The accepted value for the band gap of Li2Co(WO4)2 is about 2.96 eV. The band gap of AgIO3 is 3.4 eV. Cu2OSeO3 possesses a band gap of approximately 2.5 eV. The conduction band of SnO lies 0.7 eV above its valence band.